Reported measurements

Task: give the experimental result for CaMnSi (P4/nmm, roughly, by neutron diffraction, for Mn).
Answer: ordered moment 3.3 μB

Task: give the experimental result for TbMn6Ge6 (P6/mmm, for Mn, 2 K).
Answer: ordered moment 2 μB

Task: give the experimental result for Fe8N (I4/mmm, nanostructure, for Fe).
Answer: ordered moment 2.6 μB

Q: What ordered moment has been measured for HoMgPb (I4/mmm, powder, for Ho, 2 K)?
A: 9.6 μB.

Task: give the experimental result for TmCrO3 (Pnma, powder, for Tm, 3.5 K).
Answer: ordered moment 0.81 μB

Q: What ordered moment has been measured for ErMn2Ge2 (I4/mmm, polycrystal, for Er, 1.8 K)?
A: 6.8 μB.

Task: give the experimental result for Cr0.45Pt0.55Te2 (P-3m1, for Cr, 2 K).
Answer: ordered moment 2.4 μB

Q: What ordered moment has been measured for LaFeO3 (Pnma, powder, for Fe, 43 K)?
A: 4.7 μB.

Q: What ordered moment has been measured for HoVO3 (Pnma, for Ho, 6 K)?
A: 6.9 μB.

Q: What ordered moment has been measured for FeHO2 (Pnma, powder, for Fe, 64.8 K)?
A: 3.6 μB.

Task: give the experimental result for Sb1.953Cr0.047Te3 (R-3m, doped, tetradymite, for Cr, 2 K).
Answer: ordered moment 3.1 μB

Q: What ordered moment has been measured for LiNiPO4 (Pnma, give or take 0.2, at 5 K, by neutron diffraction, on a single crystal, for Ni)?
A: 2.2 μB.

Q: What ordered moment has been measured for LaMn2Ge2 (I4/mmm, powder, ThCr2Si2-type tetragonal, for Mn, 28 K)?
A: 3.1 μB.

Q: What ordered moment has been measured for TmAgGe (P-62m, give or take 0.1, at 2 K, by neutron diffraction, on a single crystal, for Tm)?
A: 6.3 μB.

Task: give the experimental result for ErPd2Si2 (I4/mmm, for Er).
Answer: ordered moment 8.2 μB

Task: give the experimental result for Ta2Co4O9 (P-3c1, for Co, 15 K).
Answer: ordered moment 2 μB

Task: give the experimental result for LaCrAsO (P4/nmm, powder, for Cr, 295 K).
Answer: ordered moment 1.6 μB

Q: What ordered moment has been measured for NdCuAs2 (P4/nmm, powder, ZrCuSi2 type, for Nd, 0.4 K)?
A: 3 μB.

Task: give the experimental result for CeMn2Ge2 (I4/mmm, the total moment in a conical structure, at 4 K, by neutron diffraction, on a powder, for Mn).
Answer: ordered moment 3.2 μB

Task: give the experimental result for YFe10Mo2 (I4/mmm, for Fe, 6 K).
Answer: ordered moment 1.9 μB

Task: give the experimental result for Sr4LaPr(FeO3)6 (C2/c, for Fe, 5 K).
Answer: ordered moment 3.5 μB

Q: What ordered moment has been measured for EuMn2As2 (P-3m1, trigonal CaAl2Si2-type, for Eu)?
A: 7 μB.

Q: What ordered moment has been measured for Ca0.85La0.15Co1.89As2 (I4/mmm, doped, ThCr2Si2 type, for Co, 1.8 K)?
A: 0.4 μB.

Task: give the experimental result for Cr (Im-3m, for Cr).
Answer: ordered moment 0.62 μB

Task: give the experimental result for DyFe6Ge6 (Cmcm, powder, for Dy, 2 K).
Answer: ordered moment 7 μB

Task: give the experimental result for TbCoO3 (Pnma, powder, orthorhombic perovskite Pbnm, for Tb, 0.25 K).
Answer: ordered moment 8.3 μB

Q: What ordered moment has been measured for HoBi (Fm-3m, tetragonally distorted rock-salt, antiferromagnetic, for Ho)?
A: 10 μB.

Q: What ordered moment has been measured for Cu2OSO4 (C2/m, powder, monoclinic dolerophanite, for Cu, 1.5 K)?
A: 0.86 μB.

Q: What ordered moment has been measured for NdMnGe (Pnma, powder, for Mn, 2 K)?
A: 3.7 μB.

Q: What ordered moment has been measured for Fe0.9Co0.1Pt (P4/mmm, 22 nm, L1_0 ordered, for Fe, 300 K)?
A: 2.4 μB.

Task: give the experimental result for TbNiGe2 (Cmcm, powder, for Tb, 4.2 K).
Answer: ordered moment 8.8 μB

Task: give the experimental result for HfMn6Sn6 (P6/mmm, powder, for Mn, 2 K).
Answer: ordered moment 2.2 μB